- HoOs2Si2 (I4/mmm): unit cell (measured) a = 4.125 Å, c = 9.668 Å
- GaFeO3 (R3c): unit cell (measured) a = 5.019 Å, c = 13.588 Å